The valence and conduction bands of TlBiS2 are separated by 0.4 eV. How wide is the band gap in CuInS1.2Se0.8? It's approximately 1.16 eV.